| Material | $E_g$ (eV) |
|---|---|
| AgLaSiS4 (P21/c) | 3.33 |
| Li2BaSnS4 | 3.07 |